formula	unit cell (measured)
C5H4NS (P21/c, 153 K)	10.94 Å³ per atom
Sm4Br6O (P63mc, 293 K)	c = 7.535 Å
Mn5C2 (C2/c, powder, 298 K)	a = 11.672 Å, b = 4.586 Å, c = 5.097 Å
Gd4BC2Br3 (P21/m)	21.02 Å³ per atom
ZnGeAs2 (F-43m)	a = 5.646 Å
C14H12CuN6O2S2 (P-1, 296 K)	a = 6.571 Å, b = 7.353 Å, c = 9.654 Å
H14C5I2N2Cl4 (P21, 293 K)	13.24 Å³ per atom
C12H20N2O2 (P-1, 150 K)	a = 8.962 Å, b = 9.494 Å, c = 14.712 Å